For nickel orthophosphate (Ni₃(PO₄)₂), the bandgap is 4.74 eV.

The bandgap in lead hexaselenohypodiphosphate (Pb₂P₂Se₆) amounts to 1.88 eV.

Indium phosphide (InP) is known to have a bandgap of 1.35 eV.

ZnSnP₁₄ is a semiconductor with a bandgap of 1.6 eV.

The conduction band of Te₂P₂O₉ lies about 4.3 eV above its valence band.

Ni₁₂P₅ is a metallic conductor, and has no bandgap.

The bandgap of Cd₃PCl₃ (2.7 eV) is narrower than that of In(PO₃)₃ (5.6 eV).

With a bandgap of 2.44 eV, CsCuPSe₃ is a semiconductor.

Iron tetraphosphide (FeP₄) possesses a bandgap of 0.32 eV.